Values from experiment

Q: What standard entropy has been measured for WO2 (P21/c, 298.15 K)?
A: 50.49 J/(mol K).

Q: What standard entropy has been measured for Tm2O3 (Ia-3, 298.15 K)?
A: 139.7 J/(mol K).

Q: What standard entropy has been measured for Li2Si2O5 (Ccc2, powder, 298.15 K)?
A: 122.1 J/(mol K).

Task: give the experimental result for Pr (P63/mmc, 298.15 K).
Answer: standard entropy 73.2 J/(mol K)

Q: What standard entropy has been measured for Na2MoO4 (Fd-3m, 298.15 K)?
A: 159.4 J/(mol K).

Q: What standard entropy has been measured for PbCO3 (Pnma, 298.15 K)?
A: 131 J/(mol K).

Q: What standard entropy has been measured for KOH (P21/m, powder, 298.15 K)?
A: 81.24 J/(mol K).

Q: What standard entropy has been measured for Ca5(PO4)3F (P63/m, 298.15 K)?
A: 387.9 J/(mol K).